The bandgap of CoGeY is 0 eV, as it is metallic.

Consider Co2GeO4, which has a bandgap of around 3.16 eV.

The bandgap of Co is 0 eV, as it is metallic.

The bandgap in CoTeO4 amounts to around 2.42 eV.

How wide is the bandgap in CuCo2O4? It's approximately 1.38 eV.

What is the bandgap of CoTe2? It has none, as it is a metal.

CoSn is a metal, with no bandgap.

What is the bandgap of UCoGa5? It has none, as it is a metal.

The bandgap is 4.42 eV in Rb2SnCl6, against 0.35 eV in CoAs2.